For CsF, $E_g$ = 9.9 eV.

CsPbBr2.1Cl0.9 ($E_g$ = 2.47 eV) is a semiconductor.